[measured] C22H14 (P-1, film, 10 nm, (010) face): electron affinity = 3.1 eV
[measured] C (Fd-3m, surface, (100) face, diamond, (2x1) reconstructed): electron affinity = 0.53 eV
[measured] InSb (F-43m): electron affinity = 4.6 eV